| compound | bulk modulus [GPa], experimental |
|---|---|
| BiFeO3 (R3c, powder) | 100 |